Reported measurements

[experimental] PrGaGe (I41md, LaPtSi-type tetragonal, 1.7 K): saturation moment per atom = 0.9833 μB